LaRhSi3 has no band gap: it is a metal. Ru2Si3 (orthorhombic) (E_g = 1.08 eV) is a semiconductor. The valence and conduction bands of Ce6Si4S17 are separated by about 2.56 eV. SiSbTe3 is known to have a band gap of approximately 0.6 eV.